E_g(Li₂PbGeS₄) = 2.41 eV.

Li₂CdSnSe₄ is known to have a band gap of 2.2 eV.

LaZn₃P₃ has a 0.4 eV band gap.

For lanthanum(III) phosphate, E_g = 8.7 eV.

Dilanthanum tritelluride (La₂Te₃) is known to have a band gap of 1.4 eV.

For La₅Rh₄, the band gap is zero.